| compound | value [A^3/atom], measured |
|---|---|
| BaSi2 (Pnma): Volume per atom of BaSi2 in the cubic P4332 (SrSi2-type) phase at ambient pressure, smaller than the 28.99 A^3 per atom of the orthorhombic Pnma phase | 25.24 |